Cs₂HgSe₂ has a wider band gap (2.9 eV) than caesium bismuth bromide (2.54 eV).